The conduction band of Cs2SnI3.18Br2.82 lies 1.52 eV above its valence band. Rb₃Sb₂Br₉ and Cs₃Bi₂Br₉ have band gaps of 2.48 and 2.54 eV, respectively. What is the band gap of Pb₄SeBr₆? It is about 1.6 eV. CsPbBr₂Cl is a semiconductor with a band gap of 2.57 eV. Rb2SnBr5.5I0.5 ($E_g$ = 2.29 eV) is a semiconductor.